The valence and conduction bands of RbH are separated by about 4.91 eV. The accepted value for the band gap of Rb4Pb(PSe4)2 is 2.22 eV. The band gap in RbPb2Br4I amounts to 2.94 eV. For RbTaN2, the band gap is 2.5 eV. PuB2C is metallic, so its band gap is 0 eV. PuRh2 is a metal, with no band gap.